Cs2In2Cl6 exhibits a forbidden gap of 3.0 eV. Al0.25Ga0.25In0.5P exhibits a forbidden gap of about 2.25 eV. In3Ir is metallic, so its forbidden gap is 0 eV. Li2In2GeS6 is a wide-gap material whose forbidden gap is 3.45 eV. CePtIn has a forbidden gap of 0 eV. It is a metal. In2S3 is a semiconductor whose forbidden gap is 2.0 eV.